Consider CdSe0.4Te0.6, which has a band gap of around 1.4 eV.

Cd4GeS6 (Eg = 2.52 eV) is a semiconductor.

CaMnBi2 is metallic, so its band gap is 0 eV.

For CaGdAlO4, Eg = 4.5 eV.

The band gap of Ca2CdP2 is about 1.98 eV.

It takes 0.26 eV to lift an electron across the band gap of CaMgSi.

What is the band gap of CaC6? It has none, as it is a metal.

For Ca2Nb2O7, Eg = 4.3 eV.

The band gap in Ca3GeO amounts to 0.8 eV.

CaLa2S4 is characterized by a band gap of approximately 2.7 eV.